Another example is InTlSnS4, with a gap of approximately 1.8 eV.

Tl4PbI6 has a wider gap (2.35 eV) than thallium indium telluride (0.86 eV).

AuTl has no gap: it is a metal.

LaTl3 is metallic, so its gap is 0 eV.

Consider AgTlSe2, which has a gap of 0.72 eV.